Bandgap
- CoSe2: 0 eV
- LaCo2AsN: 0 eV
- EuCo2Si2: 0 eV
- SmCo9Si4: 0 eV
- Co3B: 0 eV
- UCoGa: 0 eV